GeP
Gap: 0.9 eV

Nd4(GeS4)3
Gap: 2.62 eV

Cu6Ge6O18
Gap: 3.47 eV

Li2Ga2GeS6
Gap: 3.51 eV